The band gap is 0 eV for Rh, 0 eV for RhZr, 1.36 eV for RuS1.95, 0 eV for LaRuSn3, 0 eV for Sn7Ru3, 0 eV for Cr5Ru3, 1.3 eV for Mo4Ru2Se8, 0 eV for Mo3Ru, 0 eV for SrRu2As2 and 0 eV for ScRuSi.